Another example is calcium tantalum oxynitride (CaTaO2N), with a bandgap of 2.4 eV. Lutetium(III) nitride (LuN) is a semiconductor whose bandgap is 1.6 eV. Another example is BN (hexagonal), with a bandgap of approximately 5.96 eV. The bandgap in Li0.5Zn0.5Ge1.5Ga0.5N3 amounts to 3.27 eV. Cuprous nitride is a semiconductor with a bandgap of 1.75 eV. Ca2InN has a bandgap of 0 eV. It is a metal.